Some typical values of the bandgap are 1.2 eV for Cu2Se, 1.95 eV for Cd4SiSe6, 2.49 eV for Cs2CdGe3Se8, 1.6 eV for Ga2.5As1.5Se1.5, 2.3 eV for Li2In2GeSe6, 0.4 eV for PdSe2, 1.89 eV for Ga0.85In0.15Se, 1.0 eV for LaSbSe2O, 2.57 eV for CsCdDySe3 and 1.95 eV for Cu1.92Zn0.98Ge0.18Si0.85Se4.